Measured properties

formula & method & value [GPa] \\
\hline
Rb (Im-3m, polycrystal, 10 K): Pressure at which bcc Rb transforms to fcc on compression at 10 K (fcc is the stable phase above it; uncertainty 1 GPa) & experiment & 8.9 \\
PtSe2 (P-3m1): Approximate pressure of an anomaly in the structural parameters, Raman shifts and low-temperature resistance of compressed PtSe2, tentatively assigned to a crossover from a quasi-2D layered lattice to a 3D network & experiment & 20 \\
TaNO (P21/c, powder): Bulk modulus B = -V dP/dV of TaON, from the decrease of its cell volume under pressure (uncertainty 8 GPa) & experiment & 267 \\
CeO2 (Fm-3m, cubic fluorite): cubic fluorite to orthorhombic alpha-PbCl2 type & experiment & 31 \\
HgS (P3221, powder): Pressure at which cinnabar transforms to the rock-salt structure on compression at room temperature, with no jump in volume & experiment & 21 \\
In2Se3 (R3m, powder, 295 K): Hydrostatic pressure at which R3m α-In2Se3 begins its first-order transition to monoclinic C2/m β'-In2Se3, on compression at room temperature & experiment & 0.9 \\
CaFe2As2 (Fmmm, orthorhombic to collapsed tetragonal): onset of collapsed tetragonal phase at low temperature & experiment & 0.35 \\
FeSe (P63/mmc, powder, Pbnm setting): Pressure at which hexagonal NiAs-type (P63/mmc) FeSe distorts into the orthorhombic MnP-type structure (Pnma, given in the Pbnm setting) & experiment & 6 \\
H2O (P42/nmc, ice VI to ice VII, 300 K): pressure at which ice VI and ice VII coexist at room temperature & experiment & 2.15 \\
Dy (P63/mmc): Pressure at which hcp Dy changes to the alpha-Sm-type (R-3m) structure on compression; hcp is the stable form below it & experiment & 7 \\
CeRhIn5 (P4/mmm, tetragonal HoCoGa5-type): suppression of antiferromagnetism with abrupt Fermi-surface change (f delocalization) & experiment & 2.3 \\
BaF2 (Fm-3m, powder): Zero-pressure bulk modulus of the Ni2In-type P63/mmc phase of BaF2 (the value itself, against 56.9 GPa quoted for the fluorite phase), from a Birch-Murnaghan fit to data at 42-133 GPa with K0' fixed at 4.7; uncertainty 9 GPa & experiment & 67 \\
Cu2OSeO3 (P213, cubic to monoclinic): cubic to monoclinic & experiment & 7 \\
BeO (P63mc): Bulk modulus, -V dP/dV, fitted to the fall of the cell volume under hydrostatic pressure up to 5.0 GPa, with K' fixed at 4 (positive: the volume shrinks as pressure rises) & experiment & 212 \\
MgTe (P63mc, powder): Lower end of the pressure range (1 to 3.5 GPa) in which wurtzite MgTe transforms to the NiAs-type structure on compression & experiment & 1 \\
WS2 (P63/mmc, 280 K): Approximate applied pressure at which bulk 2H-WS2 turns from semiconductor to metal (gradual, isostructural gap closure under compression) at 280 K, from electrical resistivity & experiment & 22 \\
Ga2HgSe4 (I-4): Hydrostatic pressure (compression, not biaxial strain) at which the optical absorption edge of defect-chalcopyrite HgGa2Se4 is highest: it shifts up in energy below this pressure and down above it & experiment & 11 \\
Cr2FeS4 (Fd-3m): Pressure at which cubic spinel FeCr2S4, held at 520 degC for seven days and quenched, transformed to the monoclinic Cr3S4-type phase (a treatment condition, not an equilibrium threshold) & experiment & 5.5 \\
Mn2O3 (Ia-3, powder): Highest pressure measured, up to which Mn3+ in Mn2O3 keeps its high-spin (S = 2) local state through the change from bixbyite (Ia-3) to the Cmcm phase. X-ray emission shows no spin transition; the size of the ordered moment was not measured & experiment & 41 \\
AgInTe2 (I-42d, powder): Approximate pressure at which chalcopyrite (I-42d) AgInTe2 transforms on compression to its six-fold coordinated, distorted rocksalt-type phase (non-cubic In site), marked by a jump of the 115In quadrupole frequency from about 90 to about 2400 kHz & experiment & 3 \\
BaTiSi3O9 (P-6c2, low-pressure hexagonal to high-pressure trigonal): second-order P-6c2 to P31c transition & experiment & 4.24 \\
SiC (F-43m, powder, 300 K): Pressure at which SiC changes from zinc blende (B3) to rocksalt (B1), rocksalt being stable above it; room-temperature value of the phase boundary mapped with laser heating (uncertainty 2 GPa) & experiment & 66 \\
TaN (P-62m): Pressure above which hexagonal epsilon-TaN shows signs of structural disordering in X-ray diffraction and Raman spectra on compression in a diamond anvil cell & experiment & 20 \\
TiSi2 (Fddd, powder): Volume compression of C54 TiSi2 under pressure: zero-pressure bulk modulus B0 = -V dP/dV from a Birch-Murnaghan fit to pressure-volume data up to about 52 GPa at ambient temperature (positive: the cell shrinks) & experiment & 155 \\
CeVSb3 (Pbcm, orthorhombic): suppression of ferromagnetic order, quantum critical point extrapolated to 0 K & experiment & 7 \\
BaF2 (Fm-3m, powder): Zero-pressure bulk modulus of the Ni2In-type P63/mmc phase of BaF2 (the value itself, against 56.9 GPa quoted for the fluorite phase), from a Birch-Murnaghan fit to data at 15-33 GPa in helium with K0' fixed at 4.67; uncertainty 5 GPa & experiment & 56 \\
Kr (Fm-3m, 295 K): Threshold pressure at which metastable hcp krypton appears in fcc krypton at room temperature, near the melting line, under dynamic compression at 0.004-13 GPa/s & experiment & 0.8 \\
Fe (Im-3m, 300 K): Elastic constant C33 of iron after the change from bcc to hcp (epsilon), under 33 GPa of pressure at 300 K; the value for the hcp phase itself, not a difference & experiment & 660 \\
Re3B (Cmcm): Zero-pressure bulk modulus B0 = -V dP/dV of orthorhombic Re3B, from the cell volume under pressure; positive means the volume shrinks & experiment & 393 \\
LaFeAsO (P4/nmm): Approximate pressure at which the low-temperature magnetic hyperfine field at Fe (a measure of the ordered antiferromagnetic Fe moment) vanishes in a single crystal, falling continuously from 3.7 T extrapolated to zero pressure & experiment & 7.5 \\
LiH2N (I-4): Pressure at which tetragonal (I-4) alpha-LiNH2 begins to transform to the high-pressure beta phase on compression (approximate; the transition is complete at about 14 GPa) & experiment & 12 \\
Fe2O3 (R-3c): Volume incompressibility of the hematite cell, -V dP/dV at zero pressure (positive: the cell shrinks under pressure), from a Birch-Murnaghan fit up to 25.3 GPa with K' fixed at 4 & experiment & 207 \\